For Ba0.6Sr0.4TiO3, the gap is around 3.1 eV. Ba4Hf1.056Zr2.944S12 (Eg = 1.88 eV) is a semiconductor. NaBa4Ge3S10Cl exhibits a gap of 3.49 eV. Ag2BaSiSe4 exhibits a gap of 1.83 eV. The conduction band of Ba2CoWO6 lies 2.46 eV above its valence band. Consider BaZnBO3F, which has a gap of about 5.56 eV.